Ba4Ga4SnSe12
Band-gap energy: 2.16 eV

IrSe2
Band-gap energy: 1.0 eV

CeSbSe2O
Band-gap energy: 0.6 eV

Tl2SnSe3
Band-gap energy: 1.3 eV